Cerium monosulfide (CeS) has a band gap of 0 eV. It is a metal.

Another example is CdSc2S4, with a band gap of 2.3 eV.

Ca2GeGa2S6O exhibits a band gap of 3.15 eV.

ZnS0.5Te0.5 is a semiconductor with a band gap of about 2.36 eV.

Zn3In2S6 is a semiconductor with a band gap of around 2.81 eV.

CuGaSSe (Eg = 2.08 eV) is a semiconductor.